Values from experiment

[lab-measured] KTa0.63Nb0.37O3 (Pm-3m, at 1539 nm): refractive index = 2.2
[lab-measured] LiNaSO4 (P31c, powder, at 589 nm, along c): refractive index = 1.5
[lab-measured] Na2MoO4 (Fd-3m, powder, at 589 nm): refractive index = 1.7
[lab-measured] Pb2SO5 (C2/m): refractive index = 1.9
[lab-measured] KTa0.67Nb0.33O3 (Pm-3m, at 1539 nm): refractive index = 2.2
[lab-measured] LiF (Fm-3m, at 1970.1 nm, 293 K): refractive index = 1.4
[lab-measured] SiC (P63mc, at 546.1 nm, along c): refractive index = 2.7
[lab-measured] ZnSiAs2 (I-42d): refractive index = 3.1
[lab-measured] Tb1.97Zr0.03O3.015 (Ia-3, at 1000 nm): refractive index = 1.9
[lab-measured] Tl2Cd2S3O12 (P213, powder, at 589 nm): refractive index = 1.7
[lab-measured] KClO4 (Pnma, at 589 nm): refractive index = 1.5
[lab-measured] Sr2SiO4 (P21/c, at 589 nm, least principal value): refractive index = 1.7
[lab-measured] BHO2 (P21/c, at 589 nm, middle principal value): refractive index = 1.6
[lab-measured] SrCO3 (Pnma, powder, at 589 nm, least principal value): refractive index = 1.5
[lab-measured] Y3Al5O12 (Ia-3d, at 696.1 nm): refractive index = 1.8
[lab-measured] Ca0.31Sr0.38Ba0.31F2 (Fm-3m, at 1539 nm): refractive index = 1.4